Table 5. Band gap of some solids
Material	E_g (eV)
RbNi2Se2	0
Ga0.997B0.003Se	1.96